As measured, YbSi (Cmcm, 298 K) is found to have a formation enthalpy of -102.2 kJ/mol.